Another example is Ca₂BN₂Cl, with a bandgap of about 3.99 eV. Lutetium nitride (LuN) is characterized by a bandgap of 1.6 eV. With a bandgap of 3.4 eV, gallium(III) nitride is a wide-gap material. It takes 2.8 eV to lift an electron across the bandgap of magnesium nitride. The bandgap of Li0.02Mg0.99Zr0.99N2 is 2.0 eV. For Zn0.07Ga0.93N0.93O0.07, $E_g$ = 2.89 eV.